Tl₄SiSe₄ (E_g = 1.7 eV) is a semiconductor.

The band gap of Ce₆Si₄S₁₇ (2.56 eV) is narrower than that of Zn₂SiO₄ (5.4 eV).

For Na₃Si₁₇, the band gap is zero.

LaRhSi is a metal (E_g = 0 eV).

The band gap of YPd₂Si₂ is 0 eV, as it is metallic.